IrSn2 has an energy gap of 0 eV. It is a metal.

For Cs2Sn0.25Ti0.75Br6, the energy gap is 1.81 eV.

SnS0.3Se0.7 is a semiconductor. Its energy gap is 0.91 eV.

Ca3Rh4Sn13 is metallic, so its energy gap is 0 eV.

How wide is the energy gap in RbSnAsS5? It's approximately 2.07 eV.

Consider Cs2ZnSn3Se8, which has an energy gap of approximately 2.12 eV.